TlPb2Br3I2 is a semiconductor. Its forbidden gap is 2.53 eV. TlGaSe2 has a 1.93 eV forbidden gap. Take the forbidden gap of Tl2Sn2S5 to be around 1.17 eV. Take the forbidden gap of Tl2Te3 to be 0.7 eV.